## CaSiO3 (P-1, 298.15 K)
Measured results
standard entropy: 81.7 J/(mol K)

## Ag2CrO4 (Pnma, 298.15 K)
Measured results
standard entropy: 217.6 J/(mol K)

## TiBr4 (Pa-3, 298.15 K)
Measured results
standard entropy: 244 J/(mol K)

## Cs (Im-3m, 298.15 K)
Measured results
standard entropy: 85.2 J/(mol K)

## AlH3 (R-3c, at 298.15 K, from the low-temperature heat capacity)
Measured results
standard entropy: 30.6 J/(mol K)

## TlNO3 (Pnma, 298.15 K)
Measured results
standard entropy: 160.7 J/(mol K)

## USb2 (P4/nmm, 298.15 K)
Measured results
standard entropy: 141.4 J/(mol K)

## BaSO4 (Pnma, 298.15 K)
Measured results
standard entropy: 132.2 J/(mol K)

## Ti2O3 (R-3c, 298.15 K)
Measured results
standard entropy: 77.3 J/(mol K)

## Te (P3121, 298.15 K)
Measured results
standard entropy: 49.7 J/(mol K)

## BiS0.8Se0.2I (Pnma, 298 K)
Measured results
standard entropy: 148 J/(mol K)

## Mg2SiO4 (Imma, 298 K)
Measured results
standard entropy: 86.73 J/(mol K)